Experimental results

formula	value (measured) [Sr fraction of the A sites]
SrHfO3 (Pm-3m, polycrystal, 295 K): Largest Sr fraction x at which Ba1-xSrxHfO3 ceramics are reported cubic (Pm-3m) at room temperature, i.e. with at least 75% of the Sr of SrHfO3 replaced by Ba; with more Sr they are I4/mcm (x = 0.35-0.40), Imma (0.50 to under 0.75) and Pnma (0.75-1)	0.25